Iodine's band gap is 1.3 eV. The band gap in Ag3SI (β) amounts to 1.11 eV. What is the band gap of Sb5O7I? It is 3.3 eV. NaAu(IO3)4 has a band gap of approximately 2.6 eV.